Energy gap
- Ti3Bi: 0 eV
- yttrium bismuthide (YBi): 0 eV
- Zr3Bi: 0 eV
- lead bismuth oxybromide (PbBiO2Br): 2.47 eV
- EuCuBi: 0 eV
- Bi4O7: 1.82 eV
- Ni3Bi2S2: 0 eV
- Cs3Sb1.86Bi0.14Cl9: 2.88 eV
- Bi3Rh: 0 eV
- TmV2BiO8: 2.61 eV